Nb₃B₂ is a metal, with no band gap.

CeB₂Rh₂C is a metal (Eg = 0 eV).